Task: give the experimental result for LiMnO2 (Pmmn).
Answer: unit cell a = 2.806 Å, b = 4.55 Å, c = 5.747 Å, 9.17 Å³ per atom

Q: What unit cell has been measured for LiNbO3 (R3c, doped, ferroelectric R3c)?
A: a = 5.145 Å, c = 13.856 Å.

Q: What unit cell has been measured for YIr2Si2 (I4/mmm, powder, ThCr2Si2-type (low-temperature polymorph), 300 K)?
A: a = 4.048 Å.

Task: give the experimental result for Mg5Si16Pd10 (F-43m).
Answer: unit cell a = 12.588 Å, 16.09 Å³ per atom

Q: What unit cell has been measured for H7C6N2ClO2 (P-1, 170 K)?
A: 10.72 Å³ per atom.

Q: What unit cell has been measured for CaAl9Ni (P63/mmc)?
A: a = 7.6 Å, c = 7.946 Å, 18.07 Å³ per atom.

Task: give the experimental result for MoP3O9 (Cc).
Answer: unit cell 12.89 Å³ per atom

Task: give the experimental result for H5C2SN2 (P21/c, 123 K).
Answer: unit cell 10.85 Å³ per atom

Task: give the experimental result for LiInI4 (P21/c).
Answer: unit cell 40.04 Å³ per atom

Q: What unit cell has been measured for C3HN (C2/c, 153 K)?
A: 13.50 Å³ per atom.

Q: What unit cell has been measured for Mn0.997Li0.003Te (P63/mmc, 4 K)?
A: a = 4.114 Å, c = 6.662 Å.

Q: What unit cell has been measured for H5C6IO (P21/c, 300 K)?
A: 11.74 Å³ per atom.

Task: give the experimental result for NaNbO3 (Pbcm).
Answer: unit cell a = 5.501 Å, b = 5.562 Å, c = 15.537 Å, 11.88 Å³ per atom

Q: What unit cell has been measured for Y2VMoO7 (Fd-3m, polycrystal)?
A: a = 10.165 Å.

Task: give the experimental result for BaNd2ZnO5 (I4/mcm).
Answer: unit cell a = 6.775 Å, c = 11.548 Å, 14.72 Å³ per atom

Q: What unit cell has been measured for ZnH12SO10 (C2/c)?
A: 9.02 Å³ per atom.